For LaErS₃, the gap is approximately 1.6 eV.

For CsDyZnS₃, E_g = 3.84 eV.

Bi0.6Dy0.4VO4's gap is 2.62 eV.

It takes approximately 2.38 eV to lift an electron across the gap of MgDy₂S₄.

What is the gap of Dy₄GaSbS₉? It is around 2.58 eV.

The gap in Dy₂Mo₂O₇ amounts to about 0.17 eV.

The gap in DyNiSb amounts to 0.13 eV.

For Lu0.5Dy0.5VO4, the gap is 3.64 eV.

Dysprosium is a metal (E_g = 0 eV).

For Dy₂O₂Bi, the gap is zero.